{"formula": "Sn (I41/amd, powder, 298 K): Pressure at which β-tin transforms to body-centred tetragonal (I4/mmm) tin at 25 °C, where their free energies are equal (within about 3 kbar); the I4/mmm phase is stable above it", "source": "experimental", "value [kbar]": 92}
{"formula": "Ti (P6/mmm, polycrystal): Pressure of the alpha-beta-omega triple point (49 +/- 3 kbar, at 460 +/- 30 degC) of Ti with 50.4 at.% Zr, above which omega is the stable low-temperature phase; lower than the 80 kbar (at 640 degC) quoted for pure Ti", "source": "experimental", "value [kbar]": 49}
{"formula": "CaFe2As2 (Fmmm): orthorhombic to collapsed tetragonal, low-temperature limit, increasing pressure", "source": "experimental", "value [kbar]": 4}